| Material | Band gap (eV) |
|---|---|
| lithium iron(III) diphosphate | 2.58 |
| FeGa2.466Al0.534 | 0.35 |